The band gap is 0 eV for Pt2SnU2, 3.4 eV for SnBr2, 1.38 eV for Cu2CdSnS4, 2.17 eV for KInSn2S6, 0 eV for ErPd2Sn and 1.55 eV for EuCu2SnSe4.